| Compound | Energy gap (eV) |
|---|---|
| calcium orthovanadate (Ca3V2O8) | 3.55 |
| Bi4O7 | 1.82 |
| Sr2MnGe2OS6 | 3.2 |
| potassium perchlorate (KClO4) | 6.0 |